CuTeI's band gap is approximately 1.4 eV. The band gap is 3.8 eV in Sr2CdTeO6, against 0.2 eV in Bi2Te1.6S1.4. The conduction band of cerium sesquitelluride (Ce2Te3) lies 1.2 eV above its valence band.